Some typical values of the band gap are 1.9 eV for Ga1.04In0.96P2, 0 eV for protactinium metal, 3.8 eV for PbTa4O11, 1.9 eV for PbO (tetragonal), 2.38 eV for PbGa2S4, 4.79 eV for potassium lead chloride (KPb2Cl5), 3.04 eV for Cs2PbI2Cl2, 4.23 eV for lead dibromide, 1.6 eV for Pb3Sb8S15 and 1.87 eV for Ag2PbSiS4.